K6CdTe4
Band gap: 2.51 eV

KAl0.33Te1.67O6
Band gap: 2.05 eV